Band gap
- KInSn2S6: 2.17 eV
- AgPbSbS3: 1.5 eV
- Sr2ZnSn2OS6: 3.52 eV
- KEuGeS4: 1.71 eV
- CsGaSnS4: 3.02 eV
- Cu0.8Ag0.2In5S8: 1.34 eV
- mercury indium sulfide (HgIn2S4): 2.0 eV
- HfS0.8Se1.2: 1.54 eV
- Mn0.5Cd0.5S: 2.24 eV
- PdSSe: 0.65 eV